Table 2. Band-gap energy of some solids
Material	$E_g$ (eV)
PdTh2	0
La3Pd4Ge4	0
Pd1.5Te2	0
PdCrO2	0
palladium disulfide	0.7
P2Pd3S8	2.12